Bandgap
- YbNi₄As₂: 0 eV
- LaYbS₃: 1.6 eV
- Yb: 0 eV
- YbAl₃: 0 eV